The band gap of Sn₃Sb₂ is 0 eV, as it is metallic.

The conduction band of Gd₂SnSe₅ lies approximately 1.7 eV above its valence band.

The valence and conduction bands of TlSn₂I₅ are separated by approximately 2.14 eV.

The valence and conduction bands of K₂Ag₂Sn₂S₆ are separated by 2.43 eV.

For Cs2SnI3.18Br2.82, E_g = 1.52 eV.

Sn₂SbS₂I₃ exhibits a band gap of approximately 1.5 eV.

Consider Ge0.914Sn0.086, which has a band gap of about 0.59 eV.

Sn₂S₃'s band gap is 1.1 eV.

The band gap of SnSe0.87S0.1I0.03 is around 0.93 eV.

Li₂SnS₃ exhibits a band gap of 2.38 eV.